The band gap is 0 eV for YbAgCu4, 0 eV for YbNi2B2C, 1.7 eV for ZnMn2O4, 0 eV for LaZn, 2.79 eV for Zn4In2S7, 1.8 eV for ZnCe6Si2S14, 1.93 eV for SrZnSiSe4, 1.9 eV for CaZn2N2, 2.16 eV for Sr2ZnCu2(SeO)2 and 2.2 eV for ZnRh2O4.